Na2SrSiS4 is known to have a bandgap of approximately 3.87 eV. The bandgap in Sr2CaWO6 amounts to 3.6 eV. For Sr2F2Bi0.667S2, Eg = 1.85 eV. For Sr2Cu(ClO)2, Eg = 2.0 eV.